Bi0.5Y0.5VO4 possesses a bandgap of approximately 2.7 eV.

The valence and conduction bands of BiOBr are separated by around 2.75 eV.

CoBi3 is a metallic conductor, and has no bandgap.

$E_g$(TlBiP2S6) = 1.81 eV.

Bi4O7 has a wider bandgap (1.82 eV) than Bi0.6Sb1.4Te3 (0.18 eV).

The conduction band of TmV2BiO8 lies 2.61 eV above its valence band.

With a bandgap of approximately 3.36 eV, CaBi4Ti4O15 is a wide-gap material.

RuBi3 is a metal ($E_g$ = 0 eV).

Bi2Ga4O9 is a semiconductor. Its bandgap is about 2.75 eV.